| Crystal | Band gap (eV) |
|---|---|
| CaPd₂As₂ | 0 |
| ScPd₂Sn | 0 |